Table 6. Band gap of some solids
Material	E_g (eV)
LaFS0.81Se0.19	2.53
lanthanum scandium oxide (LaScO₃)	6.0
La₂O₂SO₄	5.3
Fe₂Ge₂La	0
LaZn	0
CaLa₄Ti₄O₁₅	3.79
lanthanum trifluoride (LaF₃)	9.7
Li₂NiSn₃S₈	1.35
lithium zinc arsenide (LiZnAs)	1.51
LiNb0.94Ta0.06O3	3.87